Laboratory data

- Na2C4O7N4H10 (P-1, 298 K): unit cell (lab-measured) 9.89 Å³ per atom
- Ca0.90Sm1.10CoO4 (I4/mmm): unit cell (lab-measured) a = 3.73 Å, c = 11.857 Å
- Rb4SnS4 (P-43n, 294 K): unit cell (lab-measured) a = 13.452 Å, 33.81 Å³ per atom
- Pb0.83Sn0.17Se (Fm-3m): unit cell (lab-measured) a = 6.106 Å
- NaSn (I41/acd, 295 K): unit cell (lab-measured) a = 10.475 Å, c = 17.412 Å, 29.85 Å³ per atom
- CaAl2Si2 (P-3m1): unit cell (lab-measured) a = 4.13 Å, c = 7.145 Å, 21.11 Å³ per atom
- ScCrAl (P63/mmc): unit cell (lab-measured) c = 8.602 Å
- NiGeP2 (Im-3): unit cell (lab-measured) a = 7.904 Å
- ScCuS2 (P3m1): unit cell (lab-measured) a = 3.733 Å, c = 6.098 Å, 18.40 Å³ per atom
- As2Pb2S5 (P21): unit cell (lab-measured) 23.64 Å³ per atom
- K2CaC2O6 (R-3m): unit cell (lab-measured) a = 5.38 Å, c = 18.12 Å, 13.76 Å³ per atom
- Ca3Fe2Ge3O12 (Ia-3d, 300 K): unit cell (lab-measured) a = 12.321 Å, 11.69 Å³ per atom